Laboratory data

compound	static permittivity (experimental)
BaZrO3 (Pm-3m, film, 298.15 K)	45.2
Zn2Te3O8 (C2/c, polycrystal)	16.2
Ba2CuGe2O7 (P-421m, polycrystal, 97% dense)	9.43
LiNbZnO4 (P4122, powder)	15.6
Ag3VO4 (C2/c, polycrystal, 92% dense, 298 K)	13
Y2SiO5 (C2/c, greatest principal value)	11.47
LaAlO3 (R-3c, perovskite)	26.4
TlBr (Pm-3m, 298 K)	30
LaInO3 (Pnma, orthorhombic perovskite)	23.7
C2H9N4O4P (Cc, least principal value, 293 K)	4.54
CuAlO2 (R-3m, along c)	5.5
CaMg(SiO3)2 (C2/c, along a)	9.69
Li3.12PO4 (Pnma)	5.89
KBr (Fm-3m)	4.9
HgSe (F-43m)	25.6
BaSr4Nb4O15 (P-3m1, 95% dense)	45
LiF (Fm-3m, 4.2 K)	8.5
Sr2CoSi2O7 (P-421m, along c)	6.87
GdCrO3 (Pnma, polycrystal)	27.1
NaBiMoWO8 (I41/a)	28.9
CaF2 (Fm-3m, fluorite, 15 K)	6.483
CaSiSnO5 (C2/c, polycrystal)	11.4
Ca2CoSi2O7 (P-421m, along c)	9
DyCrO3 (Pnma, polycrystal)	17.3
LiBr (Fm-3m)	13.25
Ba3Sr2Ta4O15 (P-3m1, 97.7% dense)	33.2